Experimental results

Hg0.8Cd0.2Te (F-43m, 300 K) by measurement -> highest zone-centre phonon 151.5 cm⁻¹